Experimental results

Experiment gives Cu2EuSi2 (I4/mmm, roughly, at a low temperature, by x-ray absorption, on a polycrystal) a lanthanide valence of 2.85.
Experiment gives CeRhSi2 (Cmcm, at 5 K, by x-ray absorption spectroscopy, on a powder) a lanthanide valence of 3.17.
Experiments find that CeSiOs (P4/nmm, by L3-edge x-ray absorption, on a powder) has a lanthanide valence of 3.16.
Experiments find that YbS (Fm-3m, including a tiny signal from the oxidised surface, by hard x-ray photoemission, on a single crystal) has a lanthanide valence of 2.01.
Experiment gives YbB4 (P4/mbm, at 12 K, by fluorescence-detected x-ray absorption, on a powder) a lanthanide valence of 2.61.
Experiments find that EuGePt (P213, by Mössbauer spectroscopy) has a lanthanide valence of 2.
Experiments find that CeMo2Si2C (P4/mmm, at 300 K, by x-ray absorption spectroscopy, on a polycrystal) has a lanthanide valence of 3.11.